Table 9. Bandgap of some solids
Material	$E_g$ (eV)
MgAl	0
dimagnesium silicide	0.78
LiMgP	2.43
Na₂MgPb	0
Li₂MgSnSe₄	2.62
magnesium selenide	4.05